Band gap
- Ca3Pd4Bi8: 0 eV
- Bi2ClIO2: 1.86 eV
- cesium nonachlorodibismuthate (Cs3Bi2Cl9): 3.28 eV
- Cd2BiVO6: 2.78 eV
- bismuth oxyfluoride (BiOF): 3.6 eV
- yttrium palladium bismuthide (YPdBi): 0.1 eV
- Bi6Tl3: 0 eV
- BiRu: 0 eV
- silver bismuth telluride (AgBiTe2): 0.3 eV
- bismuth trisulfide: 1.3 eV